Some typical values of the band gap are 3.9 eV for Cs2SnCl6, 2.54 eV for Bi12O15Cl6, 3.1 eV for Ba1.724H2.447Cl and 3.55 eV for Cs2SnCl2.68Br3.32.